Measured properties

formula & method & magnetic order \\
\hline
SmRh6Ge4 (P-6m2, at 0.4 K, by magnetisation, on a single crystal) & experiment & ferromagnetic \\
FeSnRu2 (Fm-3m, of the Fe moments, at 15 K, by neutron diffraction, on a polycrystal, for Fe) & experiment & ferromagnetic \\
SbCrS3 (Pnma, in a C-type pattern, at 4 K, by neutron diffraction, on a powder) & experiment & antiferromagnetic \\
DyNiSi2 (Cmcm, of the Dy moments, by magnetic measurements, on a polycrystal, at low temperature, for Dy) & experiment & antiferromagnetic \\
Sr2CoClO3 (P4/nmm, with k = (1/2, 1/2, 0), at 3 K, by neutron diffraction, on a powder) & experiment & antiferromagnetic \\
KVOPO4 (Pna21, doubling the 6.4 Å axis, at 1.5 K, by neutron diffraction, on a powder) & experiment & antiferromagnetic \\
DyCoO3 (Pnma, powder, orthorhombic perovskite Pbnm, 0.25 K) & experiment & antiferromagnetic \\
V4O7 (P-1) & experiment & antiferromagnetic \\
Ge5Ir3Nd2 (Ibam, down to 1.8 K, by magnetic susceptibility, on a polycrystal) & experiment & antiferromagnetic \\
MnCo1.56Ge0.44 (P63/mmc, powder, hexagonal Laves, 2x2x1 superstructure of MgZn2 type, 1.8 K) & experiment & antiferromagnetic \\
Ca2RuO4 (Pbca, orthorhombic layered perovskite (Pbca)) & experiment & antiferromagnetic \\
GaHo (Cmcm, at 3 K, by neutron diffraction, on a powder) & experiment & ferromagnetic \\
NiCO3 (R-3c, with ferromagnetic sheets alternating along c, slightly canted, at 4.5 K, by neutron diffraction, on a powder) & experiment & antiferromagnetic \\
TiBe2 (Fd-3m, down to below 10 K, by magnetic susceptibility) & experiment & none \\
CoRh2S4 (Fd-3m, of the Co moments, for Co) & experiment & antiferromagnetic \\
Er2BiO2 (I4/mmm, from a kink in the magnetisation, on a powder, at low temperature) & experiment & antiferromagnetic \\